Ca has a gap of 0 eV. It is a metal.

With a gap of about 0.87 eV, Ca3SiO is a semiconductor.

What is the gap of CaAu5? It has none, as it is a metal.

CaKFe4As4 is a metal, with no gap.

The valence and conduction bands of Ca2SnO4 are separated by 5.05 eV.

How wide is the gap in CaF2? It's 12.0 eV.

Ca2Si (E_g = 0.9 eV) is a semiconductor.

For Sr2CaWO6, E_g = 3.6 eV.

Consider C30H38N2O2S2, which has a gap of 2.52 eV.

The valence and conduction bands of Cu(NCS)2 are separated by 1.3 eV.